| Material | Bandgap (eV) |
|---|---|
| rubidium hexachlorostannate(IV) | 4.42 |
| Cu2BaSnS4 | 1.95 |
| tin sesquisulfide | 1.1 |
| Ag3Sn | 0 |
| SnS1.25Se0.75 | 1.71 |
| hafnium nickel tin | 0.49 |
| SnSe0.87S0.1I0.03 | 0.93 |
| CuGaSnSe4 | 1.42 |
| SnS0.83Se1.17 | 1.53 |
| NbSn2 | 0 |